Task: give the experimental result for Ba2Si3O8 (P21/c, polycrystal, 98.6% dense).
Answer: static permittivity 8.2

Q: What static permittivity has been measured for InP (F-43m, doped, 300 K)?
A: 12.42.

Q: What static permittivity has been measured for AgBiMoWO8 (I41/a)?
A: 26.3.

Q: What static permittivity has been measured for Ag3AsS3 (R3c, along c)?
A: 22.

Task: give the experimental result for Mg0.92Cu0.08Al2O4 (Fd-3m).
Answer: static permittivity 8.23

Task: give the experimental result for ZnV2O6 (C2/m, polycrystal).
Answer: static permittivity 14.6

Task: give the experimental result for CsNdNb2O7 (Pmc21, ceramic, n=2 Dion-Jacobson layered perovskite, polar orthorhombic P21am, 300 K).
Answer: static permittivity 55

Task: give the experimental result for PbZr0.2Ti0.8O3 (P4mm, film, tetragonal perovskite, along c).
Answer: static permittivity 90

Q: What static permittivity has been measured for NaNO3 (R-3c, powder, 292 K)?
A: 6.85.

Task: give the experimental result for NdClO (P4/nmm, nanostructure, along c).
Answer: static permittivity 11.7

Q: What static permittivity has been measured for RbTaO3 (P4mm, 200 K)?
A: 700.

Q: What static permittivity has been measured for NaV2O5 (Pmmn, along b)?
A: 15.

Q: What static permittivity has been measured for LiBi(MoO4)2 (I41/a)?
A: 44.4.

Q: What static permittivity has been measured for Ba5Nb2Ta2O15 (P-3m1, polycrystal, 85.3% dense)?
A: 27.

Task: give the experimental result for CdSe (P63mc, in the basal plane).
Answer: static permittivity 9.29

Q: What static permittivity has been measured for BaV2O6 (C222, polycrystal)?
A: 11.92.

Task: give the experimental result for La2Ti2O7 (P21, along c, 295 K).
Answer: static permittivity 42

Task: give the experimental result for FeSi2 (Cmce).
Answer: static permittivity 29.9

Task: give the experimental result for YVO4 (I41/amd, polycrystal).
Answer: static permittivity 9.9

Q: What static permittivity has been measured for Fe2O3 (R-3c, along c)?
A: 20.6.

Q: What static permittivity has been measured for AlTiTaO6 (P42/mnm, 98% dense)?
A: 28.1.

Q: What static permittivity has been measured for MgF2 (P42/mnm, in the basal plane, 300 K)?
A: 5.501.

Task: give the experimental result for Sb2Se3 (Pnma, along b).
Answer: static permittivity 133

Task: give the experimental result for TiSn(PbO3)2 (P4mm, 298 K).
Answer: static permittivity 941